Some typical values of the forbidden gap are 2.55 eV for silver aluminum diselenide, 1.4 eV for silver orthoperiodate, 0.28 eV for AgPbBiTe₃ and 4.17 eV for CsAgCl₂.